CsGaS₃ is a semiconductor with a band gap of 2.78 eV.

NiGa₂S₄ is known to have a band gap of around 1.5 eV.

Cd₂GaAgS₄ is a semiconductor with a band gap of approximately 2.28 eV.

Sr₂GaSbO₆ has a band gap of 3.83 eV.

GaS is a semiconductor with a band gap of 2.5 eV.

Consider Ga0.5In0.5As, which has a band gap of about 0.72 eV.